How wide is the forbidden gap in europous oxide (EuO)? It's 1.12 eV.

Eu4O4Se3 exhibits a forbidden gap of approximately 1.26 eV.

Europium is a metal (E_g = 0 eV).

The forbidden gap of K2EuSiSe5 is about 2.0 eV.